CaPtIn₂
Band gap: 0 eV

CeInPt₄
Band gap: 0 eV